formula, source, unit cell
"Co2FeGa (Fm-3m, film)", measured, a = 5.73 Å
EuSi2Ag2 (I4/mmm), measured, "a = 4.31 Å, c = 10.49 Å, 19.5 Å³ per atom"
PrSi2Ag2 (I4/mmm), measured, "a = 4.24 Å, c = 10.68 Å, 19.2 Å³ per atom"
"CuInS0.7Se1.3 (I-42d, nanostructure)", measured, "a = 5.71 Å, c = 11.4 Å"
"CsSnI3 (Pnma, 300 K)", measured, "a = 10.35 Å, b = 4.76 Å, c = 17.68 Å, 43.6 Å³ per atom"
YbRhIn4 (Pmma), measured, b = 4.22 Å
Ho3Cu4Ge4 (Immm), measured, "a = 4.17 Å, b = 6.62 Å, c = 13.84 Å, 17.3 Å³ per atom"
"Sr2FeTaO6 (Pnma, 280 K)", measured, c = 5.62 Å